Cs3Bi0.4Sb1.6Br9 (Eg = 2.47 eV) is a semiconductor. For Ag3SbS3, the band gap is 1.8 eV. How wide is the band gap in SbTaO4? It's approximately 3.7 eV. Cd(SbO3)2 is a wide-gap material. Its band gap is about 3.48 eV. The band gap in Cs4CuSb2Cl12 amounts to 1.0 eV. Consider In0.14Ga0.86Sb, which has a band gap of 0.55 eV. Ba4In8Sb16 is characterized by a band gap of 0.1 eV. The band gap in RhAsSb amounts to 0.4 eV. LaCuSb2 is a metallic conductor, and has no band gap. For KSbS2, the band gap is 1.67 eV.